Bandgap
- CePt₃B: 0 eV
- boron thiophosphate: 3.3 eV
- RbBe₂BO₃F₂: 8.18 eV
- niobium monoboride (NbB): 0 eV
- YbAlB₄: 0 eV
- iron pyroborate (Fe₂B₂O₅): 3.6 eV